Reported measurements

Al0.5Sb0.5 (F-43m, 298 K) | experimental | standard entropy 32 J/(mol K)
Dy2O3 (Ia-3, 298.15 K) | experimental | standard entropy 150 J/(mol K)
PbSiO3 (P2/c, 298.15 K) | experimental | standard entropy 110 J/(mol K)
TbTe (Fm-3m, give or take 1.9, at 298 K, from electromotive forces of cells) | experimental | standard entropy 110 J/(mol K)
Li2TiO3 (C2/c, 298.15 K) | experimental | standard entropy 92 J/(mol K)
ZnO (P63mc, 298.15 K) | experimental | standard entropy 43 J/(mol K)
TiO2 (P42/mnm, 298.15 K) | experimental | standard entropy 50 J/(mol K)
NaI (Fm-3m, 298.15 K) | experimental | standard entropy 98 J/(mol K)
MgH2SO5 (C2/c, 298.15 K) | experimental | standard entropy 131 J/(mol K)
MoAlB (Cmcm, ceramic, layered orthorhombic MoAlB, 298 K) | experimental | standard entropy 53 J/(mol K)
CuTe (Pmmn, 298 K) | experimental | standard entropy 86 J/(mol K)
FeCl3 (R-3, 298.15 K) | experimental | standard entropy 142 J/(mol K)